Experimental results

formula & method & unit cell \\
\hline
Mn2.36Fe0.60Pt1.04 (Pm-3m, 295 K) & experiment & a = 3.836 Å \\